Some typical values of the bandgap are 0 eV for manganese monoboride (MnB), 0 eV for Nb5SiB2, 0 eV for chromium monoboride (CrB), 0 eV for niobium monoboride (NbB), 1.56 eV for B (β-rhombohedral) and 0 eV for Re2B.